The band gap is 3.38 eV for Cs4PbI6, 1.5 eV for Ag0.65Bi0.45I2, 3.96 eV for tin(IV) iodate (Sn(IO3)4), 1.2 eV for CuTe2I, 1.22 eV for Sn2SbSe2I3 and 0.26 eV for (TaSe4)2I.